compound	value (experimental) [eV]
CdS (P63mc): Depth below the conduction-band edge (Ec - Et, positive into the gap) of the electron trap assigned to the sulfur vacancy in X-ray-irradiated CdS	0.5
TiO2 (I41/amd, film): Red shift of the optical absorption edge of anatase TiO2 after implanting 5e16 N ions/cm2 (70 keV, about 128 nm deep) and annealing, relative to the undoped film; positive means the edge moves to lower energy	0.06
BeO (P63mc): Thermal depth of the electron trap made by Zn on a Be site in BeO (350 ppm Zn): activation energy for releasing the electron from the Zn+ centre, positive for a level below the conduction band	0.96
Zn (P63/mmc): Work function of polycrystalline zinc (a mixture of exposed faces, not a single face)	4.33